LiGaS₂ has a 4.15 eV band gap.

For MnTa₃S₆, the band gap is zero.

BiS₂ is a semiconductor. Its band gap is about 1.1 eV.

With a band gap of 2.04 eV, K₂TiCu₂S₄ is a semiconductor.

How wide is the band gap in Na₃PS₄? It's 4.05 eV.

Another example is P₂Pd₃S₈, with a band gap of 2.12 eV.